compound & method & unit cell \\
\hline
H20PbC6I4N2O2 (P21/c, 173 K) & experiment & 12.84 Å³ per atom \\
ZnHg(SeCN)4 (I-4, 293 K) & experiment & a = 11.272 Å, c = 4.698 Å \\
BH4C6SeN2Cl3 (C2/m, 296 K) & experiment & 14.43 Å³ per atom \\
Sr0.9955Pr0.003Ti0.9Zr0.1O3 (Pm-3m) & experiment & a = 3.919 Å \\
Ru (P63/mmc, nanostructure) & experiment & a = 2.706 Å, c = 4.3 Å \\
C5H5ON3 (P21/c, 122 K) & experiment & 9.87 Å³ per atom \\
H7C6NO (C2/c, 293 K) & experiment & 10.02 Å³ per atom \\
H14C5N3Cl (P21/c, 120 K) & experiment & 8.91 Å³ per atom \\
Eu2OI2 (Ibam) & experiment & a = 7.428 Å, b = 13.071 Å, c = 6.489 Å \\
TeH3CCl3 (P21/c) & experiment & b = 6.436 Å \\
BaSrFe4O8 (P-31m) & experiment & a = 5.45 Å, c = 8.101 Å, 14.88 Å³ per atom \\
EuZnSb2 (P4/nmm, tetragonal ZrCuSiAs type, 200 K) & experiment & a = 4.392 Å, c = 11.21 Å \\